| Crystal | E_g (eV) |
|---|---|
| BiCuSO | 1.07 |
| KBiSe2 (alloy) | 0.84 |
| Pb7Bi4Se13 | 0.29 |
| Mg3Sb1.1Bi0.9 | 0.24 |
| silver bismuth selenide (AgBiSe2) | 0.6 |
| Sr3.00N0.97O0.050Bi1.060 | 0.89 |